Consider Cs2In2Cl6, which has a band gap of approximately 3.0 eV.

CsZnErSe3 has a 2.63 eV band gap.

Cs4Cd(BiCl6)2 has a band gap of approximately 3.2 eV.

With a band gap of 1.4 eV, CsSnI2Br is a semiconductor.

The band gap is 3.0 eV in CsHgBr3, against 2.42 eV in CsSnBrCl2.

The accepted value for the band gap of Cs3Bi2I6Cl3 is 2.07 eV.

The band gap of CsCu5S3 is 1.41 eV.

The valence and conduction bands of CsPbBr1.2Cl1.8 are separated by 2.65 eV.

For Cs2Sn0.25Ti0.75Br6, $E_g$ = 1.81 eV.